Na₃Sn₂ClF₆
Band gap: 3.88 eV

Na₃PS₄
Band gap: 4.05 eV

NaFe(WO₄)₂
Band gap: 2.3 eV

Na₂H₃C₃N₃O₄
Band gap: 5.06 eV